Reported measurements

- VO2 (P42/mnm, film, 40 nm): Metal-insulator (rutile to V-V paired monoclinic) transition temperature of VO2-δ with oxygen vacancies, δ about 0.08; approximate, lowered from about 67 °C in the pristine film: value (measured) 30 °C
- LiNbO3 (R3c): Ferroelectric Curie temperature (ferroelectric to paraelectric transition) of near-stoichiometric LiNbO3 doped with 0.78 mol% MgO: value (measured) 1206 °C
- BaTiO3 (R3m): Relaxor (short-range polar order) transition temperature Tm, taken as the permittivity maximum at 1 kHz, of BaTiO3 with 7% Nb on the Ti site, compensated by Ti vacancies; Nb lowers it from the Curie temperature of pure BaTiO3 and long-range ferroelectric order is lost: value (measured) -50 °C
- BaTiO3 (P4mm): Ferroelectric Curie temperature (tetragonal to cubic) of BaTiO3 with 10% of Ba replaced by Sr, down from 125 °C without Sr: value (measured) 105 °C